| composition | unit cell, lab-measured |
|---|---|
| CuH10C6N4Cl2 (P21/c, 293 K) | 10.8 Å³ per atom |
| YGaI (P-3m1) | a = 4.18 Å, c = 11.43 Å |
| Mg1.68Fe0.32SiO4 (Imma) | a = 5.71 Å, b = 11.47 Å, c = 8.28 Å |
| CaHI (P4/nmm) | a = 4.07 Å, c = 8.94 Å, 24.7 Å³ per atom |
| SrAl4 (I4/mmm) | a = 4.45 Å, c = 11.19 Å |
| V2H5C3N2O2F5 (P21, 93 K) | 10.6 Å³ per atom |
| KGePO5 (Pna21) | a = 12.6 Å, b = 6.31 Å, c = 10 Å, 12.4 Å³ per atom |
| CdH10C3SCl2O2 (Pna21, 150 K) | a = 8.4 Å, b = 14.28 Å, c = 7.5 Å, 11.8 Å³ per atom |